Table 6. Band gap of some solids
Material	E_g (eV)
La2TeO6	4.3
LaNi2P2	0